| Compound | Band gap (eV) |
|---|---|
| Cu2OSeO3 | 2.5 |
| BiGdO3 | 2.25 |
| CaLa4Ti4O15 | 3.79 |
| SmNbO4 | 4.95 |
| Y2GdSbO7 | 2.44 |
| Bi12SnO20 | 2.86 |